The gap is 0 eV for Mo₆I₂S₆, 1.73 eV for Hf₃SeS₅, 1.1 eV for Sn₂S₃ and 1.87 eV for BaHf0.057Zr0.943S3.